Values from experiment

As measured, Fe3O4 (Fd-3m) is found to have a shear modulus of 56 GPa.

As measured, LiF (Fm-3m) is found to have a shear modulus of 49 GPa.

C (Fd-3m, diamond) was studied experimentally, and its shear modulus equals 533 GPa.

NbSi2 (P6222) was studied experimentally, and its shear modulus equals 153 GPa.

ZrFe2 (Fd-3m) was studied experimentally, and its shear modulus equals 76 GPa.

As measured, K (Im-3m) is found to have a shear modulus of 0.9 GPa.

As measured, ZnP2 (P41212) is found to have a shear modulus of 39 GPa.

As measured, Pu (C2/m, not extrapolated to zero temperature, by resonant ultrasound spectroscopy, on a polycrystal) is found to have a shear modulus of 18 GPa.